By experiment, one obtains for Cu3As (P-3c1) a unit cell of a = 7.088 Å, c = 7.232 Å, 13.11 Å³ per atom.
By experiment, one obtains for TmSi2Ni10 (P4/nmm) a unit cell of a = 8.168 Å, c = 4.654 Å, 11.94 Å³ per atom.
By experiment, one obtains for CeRhIn5 (P4/mmm) a unit cell of a = 4.656 Å, c = 7.542 Å.
Measurements on LuIn3 (Pm-3m) yield a unit cell of a = 4.553 Å, 23.59 Å³ per atom.
Measurements on LaNiO3 (R-3c, powder, 300 K) yield a unit cell of a = 5.451 Å, c = 13.138 Å.
Measurements on CsB3H3 (Fm-3m) yield a unit cell of a = 9.564 Å, 15.62 Å³ per atom.
Measurements on BaSbAu (P63/mmc) yield a unit cell of a = 4.746 Å, c = 9.298 Å, 30.23 Å³ per atom.
By experiment, one obtains for Rb2PuCl4O2 (C2/m, 100 K) a unit cell of 26.12 Å³ per atom.
By experiment, one obtains for C12H14CuN4O12 (P-1, 293 K) a unit cell of 9.69 Å³ per atom.
By experiment, one obtains for BaPtP (P213, powder, cubic LaIrSi-type, 300 K) a unit cell of a = 6.533 Å.
Measurements on SrPt5 (P6/mmm) yield a unit cell of a = 5.397 Å, c = 4.364 Å.
Measurements on CoCl2 (R-3m) yield a unit cell of a = 3.543 Å, c = 17.431 Å, 21.06 Å³ per atom.
Measurements on GaSe (P-6m2) yield a unit cell of a = 3.755 Å.
Measurements on KSbO3 (R-3, powder) yield a unit cell of c = 18.213 Å.
By experiment, one obtains for KCuO2 (Cmcm) a unit cell of a = 4.37 Å, b = 11.75 Å, c = 5.42 Å, 17.39 Å³ per atom.
By experiment, one obtains for Gd2Mo2O7 (Fd-3m, powder, 300 K) a unit cell of a = 10.348 Å.
Measurements on Gd3MoB7 (Cmcm) yield a unit cell of a = 3.497 Å, b = 16.157 Å, c = 9.516 Å.
Measurements on Sb2SeS2 (Pnma, powder, 300 K) yield a unit cell of a = 11.527 Å, b = 3.882 Å, c = 11.379 Å.
Measurements on C10H10F6IN2P (C2/m, 170 K) yield a unit cell of 12.43 Å³ per atom.
By experiment, one obtains for TmH9C4N2O8 (Pca21, 100 K) a unit cell of a = 17.983 Å, b = 6.489 Å, c = 7.612 Å, 9.25 Å³ per atom.
Measurements on KCdCO3F (P-6m2, 293 K) yield a unit cell of a = 5.132 Å, c = 4.432 Å, 14.44 Å³ per atom.
By experiment, one obtains for Ba2Ni2ClF7 (P21/m) a unit cell of 15.37 Å³ per atom.
Measurements on LiTaO3 (R3c) yield a unit cell of a = 5.148 Å, c = 13.767 Å.
Measurements on C5H5O6N9 (P-1, 107 K) yield a unit cell of 10.58 Å³ per atom.
By experiment, one obtains for C6H8O4 (P21, 293 K) a unit cell of a = 6.361 Å, b = 6.878 Å, c = 7.801 Å.
Measurements on CuCrZrS4 (Fd-3m, ceramic, normal spinel, Cr and Zr randomly distributed on B sites, 300 K) yield a unit cell of a = 10.171 Å.
Measurements on V15Ti (Im-3m) yield a unit cell of a = 3.039 Å.
By experiment, one obtains for KP2WO8 (P21/c, 293 K) a unit cell of 14.34 Å³ per atom.
Measurements on NaSrSb (P-62m, 200 K) yield a unit cell of a = 8.218 Å.
By experiment, one obtains for Ca2CdPd2 (Immm, powder) a unit cell of a = 4.446 Å, b = 5.902 Å, c = 8.631 Å.
Measurements on Pu31Pt20 (I4/mcm) yield a unit cell of a = 11.302 Å, c = 37.388 Å, 23.41 Å³ per atom.
By experiment, one obtains for MgCu2 (Fd-3m) a unit cell of a = 7.021 Å, 14.42 Å³ per atom.